Experimental results

ThGeO4 (I41/amd, powder, zircon, 300 K) by measurement -> bulk modulus 184 GPa
NaMgF3 (Pnma, powder, orthorhombic perovskite) by measurement -> bulk modulus 81 GPa